It takes approximately 1.5 eV to lift an electron across the band gap of CuLaPbS₃. For AuPb₃, the band gap is zero. Tl₄PbSe₃ possesses a band gap of 0.34 eV. Pb0.8Sn0.2S exhibits a band gap of 1.22 eV. Ca₃PbN is a metal, with no band gap. Take the band gap of PbVO₂(SeO₃)F to be about 2.69 eV. Pb0.93Sn0.07Te and PbBi₂O₆ have band gaps of 0.16 and 1.92 eV, respectively. It takes approximately 3.54 eV to lift an electron across the band gap of Sb₂PbO₆. It takes 1.44 eV to lift an electron across the band gap of CuPb₁₃Sb₇S₂₄.